Ag₂SnTe₃'s bandgap is around 0.08 eV.

For BaHgSnS₄, the bandgap is around 2.77 eV.

Sn₃PO₄F₃ is known to have a bandgap of around 4.31 eV.

With a bandgap of about 1.65 eV, Cu₂MgSn₃S₈ is a semiconductor.

Ag₂BaSnSe₄ is characterized by a bandgap of 1.42 eV.

It takes 0.92 eV to lift an electron across the bandgap of Cu₄SnS₄.